How wide is the energy gap in BaLa2ZnO5? It's around 4.7 eV. The valence and conduction bands of ZnTm2S4 are separated by approximately 3.6 eV. The valence and conduction bands of BaZn2As2 are separated by 0.23 eV. Eu(ZnAs)2 is a semiconductor with an energy gap of about 1.12 eV. Zn0.25Mn0.75Ga2Se4 is a semiconductor with an energy gap of approximately 2.52 eV. Zinc telluride's energy gap is 2.26 eV. Cd0.9Zn0.1Te is a semiconductor whose energy gap is approximately 1.57 eV. The energy gap in zinc iodate (Zn(IO3)2) amounts to about 3.9 eV. ZnBi12O20 possesses an energy gap of approximately 2.69 eV. ZnBi2O6 is known to have an energy gap of 1.8 eV.